The band gap of Tl2Hg3S4 is around 2.05 eV. Ta3PbS6 has no band gap: it is a metal. Cs2HgSn3S8 is characterized by a band gap of about 2.72 eV. Going from Na8Sn2(Ge2S6)2 to gadolinium sesquisulfide (Gd2S3), the band gap rises from 2.06 eV to 2.55 eV. $E_g$(potassium dithioferrate) = 0.35 eV. The valence and conduction bands of BaZnSnS4 are separated by 3.25 eV. What is the band gap of AgMo6S8? It has none, as it is a metal. How wide is the band gap in ZnSc2S4? It's about 2.1 eV. Iron(II) sulfide is a narrow-gap material with a band gap of about 0.1 eV.